| Compound | $E_g$ (eV) |
|---|---|
| K8Na3Tl13 | 0 |
| KEuPSe4 | 1.88 |
| KSmGeSe4 | 2.2 |
| K3Ta2AsS11 | 2.21 |